Measured properties

formula	unit cell (experimental)
TmPt3 (Pm-3m)	a = 4.04 Å, 16.48 Å³ per atom
Ni3Se4 (C2/m)	16.79 Å³ per atom
CeSnPt (Pna21)	a = 7.463 Å, b = 8.016 Å, c = 4.628 Å, 23.07 Å³ per atom
C12H26Cl4N2O2Pt (C2, 293 K)	10.64 Å³ per atom
CdH4C4N8 (P21/c, 293 K)	11.20 Å³ per atom
Sr3Fe2MoO9 (I4/m, 295 K)	a = 5.561 Å, c = 7.847 Å
TaCu3Te4 (P-43m)	a = 5.93 Å
PrMn2Si2 (I4/mmm, powder, 293 K)	a = 4.03 Å
FeV2Se4 (C2/m)	b = 3.472 Å
C14H20MnN2O10 (P-1, 295 K)	9.37 Å³ per atom
LiLa4CuO8 (Cmmm)	a = 5.251 Å, b = 13.154 Å, c = 5.252 Å, 12.96 Å³ per atom
Fe2TeO6 (P42/mnm, powder)	a = 4.601 Å, c = 9.081 Å
Pu (C2/m)	22.16 Å³ per atom
CsNaSe (P4/nmm)	a = 4.99 Å, c = 8.087 Å, 33.56 Å³ per atom
Na3Sr3GaAs4 (P63mc)	a = 9.603 Å, c = 7.53 Å, 27.33 Å³ per atom
C3H2O (P21/c, 193 K)	9.32 Å³ per atom
PbF2 (Fm-3m)	a = 5.94 Å
In2S3 (I41/amd, powder, 298 K)	a = 7.621 Å, c = 32.34 Å
Pb2O (Pn-3m)	a = 5.38 Å, 25.95 Å³ per atom
BaMnSnS4 (Fdd2)	a = 21.449 Å, b = 21.731 Å, c = 12.951 Å, 26.95 Å³ per atom
Cu3Bi(SeO3)2O2Cl (Pnma, powder, antiferroelectric orthorhombic Pcmn, Pcmn setting, 10 K)	a = 6.35 Å, b = 9.627 Å, c = 14.426 Å
Cs2ZnSn3Se8 (P212121, 293 K)	a = 7.815 Å, b = 12.653 Å, c = 18.375 Å, 32.44 Å³ per atom
H16PdC6N2Cl2 (Cc, 100 K)	9.48 Å³ per atom
BaI2 (Pnma)	a = 8.922 Å, b = 5.304 Å, c = 10.695 Å